Reported measurements

According to lab measurements, WTe2 (Pmn21, orthorhombic Td, (literature setting) has a unit cell of a = 6.28 Å, b = 3.5 Å.
In the laboratory, BaCu2Se2 (Pnma, film) shows a unit cell of a = 9.59 Å, b = 4.21 Å, c = 10.77 Å.
In the laboratory, Sr0.67Ca0.33Co2Ge2 (I4/mmm) shows a unit cell of a = 4.04 Å, c = 10.5 Å.
According to lab measurements, C7H4Br (C2/c, 223 K) has a unit cell of 11.5 Å³ per atom.
According to lab measurements, LiMgN (Fm-3m) has a unit cell of a = 4.99 Å.
In the laboratory, Ce6Pd13Zn4 (Im-3m, polycrystal, 295 K) shows a unit cell of a = 9.62 Å.
According to lab measurements, TbCoO3 (Pnma) has a unit cell of a = 5.4 Å, b = 7.42 Å, c = 5.2 Å, 10.4 Å³ per atom.
In the laboratory, Cu2H2Se2O7 (P21/c) shows a unit cell of 11.9 Å³ per atom.
According to lab measurements, NbFeSi (Pnma, powder) has a unit cell of b = 3.68 Å.
According to lab measurements, Er3Al5O12 (Ia-3d, 295 K) has a unit cell of a = 11.98 Å, 10.8 Å³ per atom.
According to lab measurements, C10H8 (P21/c, 5 K) has a unit cell of b = 5.93 Å.
According to lab measurements, Er4CdIr (F-43m, powder) has a unit cell of a = 13.43 Å.
In the laboratory, FeHO2 (Cmc21) shows a unit cell of a = 3.07 Å, b = 12.53 Å, c = 3.88 Å, 9.3 Å³ per atom.
In the laboratory, Ba2MnZn2As2O2 (I4/mmm) shows a unit cell of c = 19.48 Å.
In the laboratory, Gd1.8Y0.2O3 (Ia-3) shows a unit cell of a = 10.77 Å.
In the laboratory, SrGa2Te4 (I4/mcm, 295 K) shows a unit cell of a = 8.22 Å, c = 6.73 Å.